| Crystal | Band-gap energy (eV) |
|---|---|
| Cu₂BaSnSeS₃ | 1.8 |
| UAuCu₄ | 0 |
| copper monobromide (CuBr) | 2.99 |
| Ti₂CuS₄ | 0 |